RuS1.95 is characterized by an energy gap of 1.36 eV. MoRuP has no energy gap: it is a metal. LaRuSi₃ is a metal, with no energy gap. The valence and conduction bands of Ru₂Ge₃ (high-temperature) are separated by around 0.34 eV.